Laboratory data

formula, source, unit cell
"Ba2CdP2 (Cmc21, 200 K)", experimental, a = 4.473 Å